YbZnSn has no bandgap: it is a metal.

The conduction band of Ga2Sn2S5 lies approximately 2.14 eV above its valence band.

The accepted value for the bandgap of CuCrSnSe4 is about 0.5 eV.

LaRhSn has no bandgap: it is a metal.